Na0.75Cu0.25In5S8
Forbidden gap: 1.85 eV

copper diselenide
Forbidden gap: 0 eV